The band gap is 1.38 eV for CuCo2O4, 0 eV for LaCoAsO, 0 eV for YCo3B2 and 0 eV for Co2Si.